What is the forbidden gap of BGSe (BaGa4Se7)? It is about 2.64 eV. BaGa2SiSe6 has a forbidden gap of 2.88 eV. It takes 1.65 eV to lift an electron across the forbidden gap of KTbSe4. Ba3In2O5Cu2S1.5Se0.5 ($E_g$ = 1.65 eV) is a semiconductor.